GaAs0.325P0.675 (F-43m, 300 K) by measurement -> highest zone-centre phonon 355 cm⁻¹
Pr2MnNiO6 (P21/c) by measurement -> highest zone-centre phonon 657 cm⁻¹
CuFeO2 (R-3m, rhombohedral delafossite) by measurement -> highest zone-centre phonon 692.3 cm⁻¹
HfS2 (P-3m1) by measurement -> highest zone-centre phonon 338 cm⁻¹
Sb2Se3 (Pnma, at 300 K, by Raman spectroscopy, on a single crystal) by measurement -> highest zone-centre phonon 213 cm⁻¹
Bi2Te3 (R-3m, 4 K) by measurement -> highest zone-centre phonon 137.6 cm⁻¹
GaGeTe (P63mc, beta, hexagonal layered, 300 K) by measurement -> highest zone-centre phonon 295 cm⁻¹
EuO (Fm-3m, roughly, by infrared reflectivity, on a crystal) by measurement -> highest zone-centre phonon 199 cm⁻¹
LiPtF6 (R-3, powder, 295 K) by measurement -> highest zone-centre phonon 652 cm⁻¹
GaSe (P-6m2, monolayer, monolayer, D3h) by measurement -> highest zone-centre phonon 310.3 cm⁻¹
GaAs0.795P0.205 (F-43m) by measurement -> highest zone-centre phonon 357.2 cm⁻¹
NaH (Fm-3m, powder) by measurement -> highest zone-centre phonon 500.3 cm⁻¹
PbO2 (P42/mnm) by measurement -> highest zone-centre phonon 653 cm⁻¹
Rb2SiH6 (Fm-3m, powder) by measurement -> highest zone-centre phonon 1742 cm⁻¹
Te (P3121, crystalline tellurium (helical chains)) by measurement -> highest zone-centre phonon 144 cm⁻¹
LuH1.96N0.02 (Fm-3m) by measurement -> highest zone-centre phonon 1200 cm⁻¹
Ca1.000Mg0.002Mn0.001Fe0.001Al0.004Ti0.001Si0.994O3 (P-1, 298 K) by measurement -> highest zone-centre phonon 1084 cm⁻¹
PbS (Fm-3m, 300 K) by measurement -> highest zone-centre phonon 65.04 cm⁻¹
Pb3F8 (C2/c, powder, monoclinic I2/a) by measurement -> highest zone-centre phonon 531 cm⁻¹
CuS (P63/mmc, film, hexagonal) by measurement -> highest zone-centre phonon 474 cm⁻¹
GaP (F-43m, zincblende) by measurement -> highest zone-centre phonon 365 cm⁻¹
SbSeI (Pnma, film) by measurement -> highest zone-centre phonon 206 cm⁻¹
RbBH4 (Fm-3m, powder, 295 K) by measurement -> highest zone-centre phonon 2300 cm⁻¹
WCl6 (R-3, powder, 295 K) by measurement -> highest zone-centre phonon 409 cm⁻¹
Ba2CaOsO6 (Fm-3m, powder, 80 K) by measurement -> highest zone-centre phonon 796.5 cm⁻¹
Mg2As2O7 (C2/m, powder) by measurement -> highest zone-centre phonon 1006 cm⁻¹
HgCr2Se4 (Fd-3m) by measurement -> highest zone-centre phonon 286 cm⁻¹
Cs3Sb2Br9 (P-3m1, powder, layered vacancy-ordered perovskite, 300 K) by measurement -> highest zone-centre phonon 210 cm⁻¹
BaC2 (I4/mmm, powder) by measurement -> highest zone-centre phonon 1832 cm⁻¹
BeZn2Se3 (F-43m) by measurement -> highest zone-centre phonon 466 cm⁻¹
AgSO4 (C2/c, powder) by measurement -> highest zone-centre phonon 1150 cm⁻¹
In0.19Ga0.81N (F-43m, 300 K) by measurement -> highest zone-centre phonon 534 cm⁻¹